Experimental results

- AlPO4 (C2221, powder, orthorhombic alpha-cristobalite type, C2221 setting): unit cell (lab-measured) a = 7.103 Å, b = 7.096 Å, c = 7.011 Å
- La4Ni3O10 (P21/c, 200 K): unit cell (lab-measured) c = 5.415 Å
- GePt (Pnma): unit cell (lab-measured) a = 5.719 Å, b = 3.697 Å, c = 6.084 Å, 16.08 Å³ per atom
- Ti3SiC2 (P63/mmc): unit cell (lab-measured) a = 3.074 Å, c = 17.68 Å, 12.06 Å³ per atom
- BaLaFe2O5.91 (Pm-3m, 5 K): unit cell (lab-measured) a = 3.927 Å
- Cr2O3 (R-3c): unit cell (lab-measured) a = 4.941 Å, c = 13.578 Å, 9.57 Å³ per atom
- C30H16N9 (P-1, 293 K): unit cell (lab-measured) a = 7.287 Å, b = 7.755 Å, c = 13.13 Å
- PbMnTeO6 (P312, powder): unit cell (lab-measured) a = 5.101 Å
- W0.98Mo0.02B2 (P63/mmc): unit cell (lab-measured) a = 2.985 Å, c = 13.887 Å
- Li1.02MnO2 (Pmmn): unit cell (lab-measured) a = 2.807 Å, b = 4.577 Å, c = 5.751 Å
- Ce3FeGaS7 (P63, powder): unit cell (lab-measured) a = 10.077 Å
- PrVO3 (Pnma, orthorhombic distorted perovskite, Pbnm setting, 300 K): unit cell (lab-measured) a = 5.487 Å, b = 5.564 Å, c = 7.779 Å
- Cd0.04Pb0.96S (Fm-3m, film): unit cell (lab-measured) a = 5.916 Å
- NaAsSe2 (Pc, 100 K): unit cell (lab-measured) 25.47 Å³ per atom
- AlNi0.8Cu0.2 (Pm-3m): unit cell (lab-measured) a = 2.898 Å
- La2.2Ca0.8Te4 (I-43d, cubic Th3P4 type): unit cell (lab-measured) a = 9.63 Å